Energy gap
- Li₄SnS₄: 3.54 eV
- LiYF₄: 10.3 eV
- Li₃GaP₂: 2.18 eV
- LiLa₃SnS₇: 2.4 eV